Experimental results

Q: What unit cell has been measured for C6H6ON2S2 (P21, 203 K)?
A: 11.8 Å³ per atom.

Task: give the experimental result for In (I4/mmm).
Answer: unit cell a = 3.25 Å, c = 4.94 Å, 26.0 Å³ per atom

Task: give the experimental result for Li14Cr2N8O (P-3).
Answer: unit cell a = 5.83 Å, c = 8.28 Å, 9.8 Å³ per atom

Task: give the experimental result for TmPO4 (I41/amd).
Answer: unit cell a = 6.83 Å, c = 5.98 Å

Task: give the experimental result for Tb3Cu4Sn4 (Immm, powder).
Answer: unit cell a = 4.45 Å, b = 6.92 Å, c = 14.67 Å

Q: What unit cell has been measured for Ce3ZrO8 (P42/nmc)?
A: a = 3.78 Å, c = 5.34 Å.

Task: give the experimental result for RbAsO2 (Pbcm).
Answer: unit cell a = 7.3 Å, b = 7.75 Å, c = 5.41 Å

Q: What unit cell has been measured for SrSb2O6 (P-31m, 294 K)?
A: a = 5.27 Å, c = 5.37 Å, 14.4 Å³ per atom.

Task: give the experimental result for La0.36Sm0.40Dy0.36Er0.36Y0.52O3 (Ia-3, powder, C-type bixbyite, 300 K).
Answer: unit cell a = 10.81 Å

Q: What unit cell has been measured for Sn2P2S6 (Pc, ferroelectric monoclinic Pn, Pn setting)?
A: a = 9.38 Å, b = 7.49 Å, c = 6.51 Å.

Task: give the experimental result for LaAl2Zn2 (I4/mmm).
Answer: unit cell a = 4.29 Å, c = 11.02 Å, 20.3 Å³ per atom

Task: give the experimental result for KMgH3 (Pm-3m).
Answer: unit cell a = 4.03 Å, 13.0 Å³ per atom

Task: give the experimental result for C6H7ON2I2 (P21/c, 293 K).
Answer: unit cell 14.0 Å³ per atom

Q: What unit cell has been measured for B3H7N (P21/c)?
A: 10.3 Å³ per atom.

Q: What unit cell has been measured for SnBi6Te10 (R-3m, powder)?
A: a = 4.38 Å, c = 102.42 Å.

Q: What unit cell has been measured for Ca5VN5 (Pbcm, 295 K)?
A: a = 6.04 Å, b = 16.61 Å, c = 6.78 Å, 15.5 Å³ per atom.